BaSr₂Sc₂Cu₂S₂O₅
Gap: 3.21 eV

SrCu₂O₂
Gap: 3.3 eV

KSr₄B₃O₉
Gap: 3.91 eV

SrGeOS₂
Gap: 3.9 eV

SrGe₃
Gap: 0 eV

Rh₂Sr
Gap: 0 eV